(Al0.17Ga0.83)2O3 is a wide-gap material with a band gap of 4.98 eV.

NaAl(MoO4)2 is known to have a band gap of about 4.5 eV.

Mn2Al3 is a metal ($E_g$ = 0 eV).

It takes approximately 3.5 eV to lift an electron across the band gap of zinc aluminum selenide.

What is the band gap of BaCo2Al9? It has none, as it is a metal.

Al0.2Ga0.8Sb ($E_g$ = 0.94 eV) is a semiconductor.